Table 5. Gap of some solids
Material	Eg (eV)
UPt2Si2	0
UPb3	0
UN	0
UAsTe	0